Laboratory data

- WS2O9 (P21/c, 153 K): unit cell (experimental) 13.77 Å³ per atom
- Na2BaCo(PO4)2 (P-3m1, trigonal glaserite-type): unit cell (experimental) a = 5.313 Å, c = 7.008 Å